$E_g$(BaSrInO3F) = 4.08 eV.

For Lu0.5Tm0.5VO4, $E_g$ = 3.66 eV.